Table 8. Bandgap of some solids
Material	E_g (eV)
Pb4Pt	0
cesium hexaiodoplatinate	1.3
Pu3S4	0.5
plutonium (Pu)	0
PuPt2	0
plutonium phosphide	0